Some typical values of the energy gap are 2.92 eV for Ce3I(SiS4)2, 0 eV for CeSb, 0 eV for CeCoIn5, 0 eV for CeFeGe3, 0 eV for Ce2Sn5, 0 eV for CeBe13, 2.4 eV for CsCdCeSe3, 1.3 eV for CeYbS3, 1.9 eV for FeOCl and 3.2 eV for Cs4Cd(BiCl6)2.